| Material | Energy gap (eV) |
|---|---|
| Y6Ge2.5S14 | 1.71 |
| Ge12Pt4Th | 0 |
| BaGa2GeS6 | 3.26 |
| LaGe | 0 |
| Ge30P16Te8 | 0.62 |
| Sr3GeOS4 | 4.1 |